The conduction band of EuErCuS3 lies around 1.93 eV above its valence band. The band gap is 2.17 eV in KInSn2S6, against 1.46 eV in ZrSSe. E_g(RuAs2) = 0.8 eV. What is the band gap of RuS2? It is 1.3 eV. For RuSbTe, the band gap is 0.5 eV. BiRu is a metallic conductor, and has no band gap. Ru2Sc has a band gap of 0 eV. It is a metal. How wide is the band gap in RuGa2? It's about 0.42 eV. RuSiTa has a band gap of 0 eV. It is a metal.